| Material | Band gap (eV) |
|---|---|
| SnSe0.87S0.1I0.03 | 0.93 |
| Cu3YSe3 | 0.88 |
| KSc(SeO3)2 | 5.4 |
| Ga0.995B0.005Se | 1.96 |
| Sr1.3Pb0.7GeSe4 | 1.65 |
| BaHgGeSe4 | 2.49 |
| Pb0.88Ge0.12Se | 0.28 |
| InSbSe3 | 1.1 |
| SnMo6S6Se2 | 0 |
| CdTl2SnSe4 | 1.39 |